Zr₂Al
Bandgap: 0 eV

ZrO₂
Bandgap: 5.8 eV

Zr₃Tl
Bandgap: 0 eV

BaHf0.64Zr0.36S3
Bandgap: 1.96 eV